| Crystal | E_g (eV) |
|---|---|
| InMo₃Se₃ | 0 |
| Se (hexagonal) | 1.8 |
| CuInSnSe₄ | 0.71 |
| SnSe0.87S0.1I0.03 | 0.93 |
| PbSe | 0.27 |
| Nb₃Se₄ | 0 |
| Pb0.97Sn0.03Se | 0.24 |
| Zn0.12Mn0.88Ga2Se4 | 2.65 |
| SnS0.34Se1.66 | 1.41 |
| CuInSe₂ | 1.02 |